For La2IOs2, the energy gap is zero.

The energy gap of LaI2 is 0 eV, as it is metallic.

Sc(IO3)3 is a wide-gap material. Its energy gap is 4.52 eV.

The valence and conduction bands of Cs2Sn2IBr5 are separated by about 1.71 eV.

NaI has an energy gap of 5.9 eV.

It takes approximately 2.96 eV to lift an electron across the energy gap of Pb0.1Cd0.9I2.